Some typical values of the forbidden gap are 1.7 eV for Gd2SnSe5, 0.71 eV for CuInSnSe4, 1.89 eV for La4Se3O4, 2.1 eV for As2Se3, 0.9 eV for AgAsSe2, 1.71 eV for SnS1.2Se0.8, 2.38 eV for Zn0.51Mn0.49Ga2Se4, 2.17 eV for Cs5P5Se12, 0 eV for Nb5Se4 and 1.01 eV for Cu1.95Zn1.1Sn0.96Se4.